Sr₂Si₅N₈ is a wide-gap material. Its band gap is about 4.68 eV.

YN has a 1.5 eV band gap.

Consider CH₄N₂O, which has a band gap of around 6.18 eV.

The accepted value for the band gap of Hg(CNO)₂ is 4.4 eV.

For LuN, the band gap is 1.6 eV.

MoB is a metallic conductor, and has no band gap.

The band gap of Mo₆S₆Br₂ is 0 eV, as it is metallic.

For Ag₂Mo₂O₇, the band gap is approximately 2.63 eV.

Mo₇Ir₃ is metallic, so its band gap is 0 eV.

MoRh₂ is metallic, so its band gap is 0 eV.